What is the bandgap of Si2Al4O4N4? It is 5.0 eV. Consider (Al0.11Ga0.89)2O3, which has a bandgap of around 4.88 eV.